## TaTiNbVCrS10 (P-3m1)
Lab-measured results
unit cell: a = 3.37 Å

## V0.6Ti0.4O2 (P42/mnm)
Lab-measured results
unit cell: c = 2.923 Å

## LaAl1.04Si0.96 (I41/amd)
Lab-measured results
unit cell: a = 4.31 Å, c = 14.578 Å

## C22H19NOSe (P1, 100 K)
Lab-measured results
unit cell: 10.32 Å³ per atom